Laboratory data

Experiment gives CuGaTe2 (I-42d, by ultrasonic pulses) a transverse speed of sound of 2.12 km/s.

Experiment gives Zr (P63/mmc, polycrystal) a transverse speed of sound of 2.361 km/s.

Experiments find that BaSO4 (Pnma, from the shear modulus and density) has a transverse speed of sound of 2.26 km/s.

Experiment gives LiI (Fm-3m) a transverse speed of sound of 1.608 km/s.

Experiments find that Er (P63/mmc) has a transverse speed of sound of 1.84 km/s.

Experiment gives LiBr (Fm-3m) a transverse speed of sound of 2.072 km/s.

Experiment gives Y2O3 (Ia-3, polycrystal, 99.7% dense) a transverse speed of sound of 3.712 km/s.

Experiments find that Pt (Fm-3m, polycrystal) has a transverse speed of sound of 1.76 km/s.

Experiments find that Cu4Sn7S16 (R-3m, ceramic, 99% dense, rhombohedral, 300 K) has a transverse speed of sound of 2.485 km/s.

Experiments find that CeO2 (Fm-3m, ceramic, cubic fluorite) has a transverse speed of sound of 3.39 km/s.

Experiment gives Fe (Im-3m, polycrystal, 300 K) a transverse speed of sound of 3.11 km/s.